Table 8. Band gap of some solids
Material	$E_g$ (eV)
GST225	0.5
Cd0.2995Hg0.7005Te	0.23
iron ditelluride	0.92
Ag8GeTe6	0.43
Pd3Te	0
beryllium telluride (BeTe)	2.8